PbTb2Te4 has a gap of 0.49 eV. AuPb3 has a gap of 0 eV. It is a metal. Pb3Th is metallic, so its gap is 0 eV. The gap of PbTe0.65Se0.35 is 0.3 eV.